Values from experiment

composition	thermal conductivity (measured) [W/(m K)]
CdGeAs2 (I-42d, polycrystal, 300 K)	4
Gd3Ga5O12 (Ia-3d, 300 K)	9
CaMoO4 (I41/a, along c, 295 K)	3.82
BaSnO3 (Pm-3m, film, 300 nm, 295 K)	8